Table 2. Forbidden gap of some solids
Material	$E_g$ (eV)
uranium diarsenide (UAs₂)	0
GaP0.5As0.5	2.03
zinc diarsenide	0.92
Tl₂Sn(AsSe₃)₂	1.08